BaHf0.331Zr0.669S3 is a semiconductor. Its energy gap is 1.88 eV. HfAl3 is a metal (E_g = 0 eV).